Bandgap
- Li2La2Ti3O10: 3.64 eV
- La2C2I2: 0 eV
- ZnLa2Se4: 1.86 eV
- La3Ni4Si4: 0 eV
- LaSeF (P4/nmm): 2.2 eV
- LaMnO3: 1.1 eV